NdPt3Si is a metal, with no band gap. ThIrSi has no band gap: it is a metal. The band gap of Ce2Re3Si5 is 0 eV, as it is metallic. Magnesium metasilicate (MgSiO3) has a band gap of 8.8 eV. With a band gap of about 2.47 eV, SiHO0.14 is a semiconductor. It takes 4.11 eV to lift an electron across the band gap of LiGaSiS4. What is the band gap of CeMo2Si2C? It has none, as it is a metal. Tm2Fe3Si5 is a metal (Eg = 0 eV). LaIr2Si2 is a metal, with no band gap. KEuSiS4 is characterized by a band gap of about 1.72 eV.